SmHfO2N (E_g = 2.85 eV) is a semiconductor.

The valence and conduction bands of Ir3Si5 are separated by approximately 1.2 eV.